Another example is La₂Co₂Se₂O₃, with a band gap of around 1.4 eV. LaRhSi is a metal (E_g = 0 eV). What is the band gap of LaF₃? It is around 9.7 eV. With a band gap of around 4.6 eV, La₃SnGa₅O₁₄ is a wide-gap material.